AgAl0.2Ga0.8O2
Band gap: 2.31 eV

FeGa2.466Al0.534
Band gap: 0.35 eV